Task: give the experimental result for Ag8SnSe6 (Pmn21, 300 K).
Answer: electron mass 0.2 m_e

Q: What electron mass has been measured for Mg2Si (Fm-3m)?
A: 0.46 m_e.